CeCo₂Si₂ is a metallic conductor, and has no band gap. What is the band gap of CoSe₂? It has none, as it is a metal. YCo₉Si₄ is metallic, so its band gap is 0 eV. LuGa₅Co is a metal, with no band gap.